K (Im-3m): Formation energy of one vacancy in bcc potassium (positive: energy needed to create the vacancy) by measurement -> value 0.0287 Ry